Sr3Al2O6's energy gap is 6.3 eV. The accepted value for the energy gap of LaAlO3 is 5.6 eV. The accepted value for the energy gap of AgAlS2 is 3.13 eV. Nb3Al is metallic, so its energy gap is 0 eV. Al2Sc has no energy gap: it is a metal. Consider CuAlS2, which has an energy gap of approximately 3.5 eV.